ZnLu2S4 is characterized by a band gap of 3.7 eV.

LuRhO3 (E_g = 2.2 eV) is a semiconductor.

Li2MnSnSe4 has a wider band gap (2.03 eV) than LuN (1.6 eV).

Another example is Li6PS5I, with a band gap of 3.91 eV.

Consider LiLa3GeS7, which has a band gap of approximately 3.02 eV.

LiCoPO4 possesses a band gap of 4.6 eV.

Li is a metal, with no band gap.

The band gap in LiSrAlF6 amounts to 10.4 eV.

LiI is characterized by a band gap of about 6.1 eV.